It takes 1.7 eV to lift an electron across the band gap of AgBi(PS3)2. OsP4 is a narrow-gap material whose band gap is 0.4 eV.